Table 5. Band gap of some solids
Material	Eg (eV)
AlTh₂	0
Ge₁₂Pt₄Th	0
ThO₂	5.75
ThSi₂	0
ThNi₂Al₃	0
Ti₃SiC₂	0